The band gap of AgTlS2 is approximately 1.1 eV. The accepted value for the band gap of Ag8SnSe6 is 0.82 eV. Ag0.5In0.5ZnS2 is a semiconductor whose band gap is approximately 1.95 eV. The conduction band of AgFeSe2 lies 0.23 eV above its valence band. Take the band gap of AgGaTe2 to be about 1.32 eV. Ag5Cd8 is a metal, with no band gap.